- CeMgPd (P-62m): unit cell (experimental) a = 7.67 Å, c = 4.1 Å, 23.2 Å³ per atom